| Material | E_g (eV) |
|---|---|
| Mg₂NiH₄ | 1.68 |
| CsNiCl₃ | 3.51 |
| NiSc₂ | 0 |
| Al₈Fe₄Np | 0 |
| NpRh₃ | 0 |
| Np | 0 |
| Ca₂Ge₇O₁₆ | 5.5 |
| TiOCl | 1.8 |
| CrVO₄ | 2.6 |
| DyV₂BiO₈ | 2.66 |